Table 1. Band gap of some solids
Material	E_g (eV)
CeFeGe₃	0
KCeSe₄	1.59
Ce₅Si₃	0
Cs2NaLa0.995Ce0.005Br6	5.95
CeAl₂	0
CeNiIn₄	0
CeSi₂	0
Ce₆Si₄S₁₇	2.56
Ce₂Sn₅	0
CeAl₃	0